CePt is metallic, so its forbidden gap is 0 eV.

LaPtBN is a metallic conductor, and has no forbidden gap.

UPt5 is metallic, so its forbidden gap is 0 eV.

For NpPt3, the forbidden gap is zero.

U2Pt2In has no forbidden gap: it is a metal.

Zr5Pt3 has no forbidden gap: it is a metal.

What is the forbidden gap of Cs2PtCl6? It is 2.16 eV.

PtS is a semiconductor with a forbidden gap of about 0.64 eV.

What is the forbidden gap of Nb2Pt? It has none, as it is a metal.

PtSc has no forbidden gap: it is a metal.